Table 7. Band gap of some solids
Material	$E_g$ (eV)
YN	1.5
YVO4	3.7
YNbO4	4.4
YTiO3	1.0
YHg3	0
BiSbYO4Cl	2.35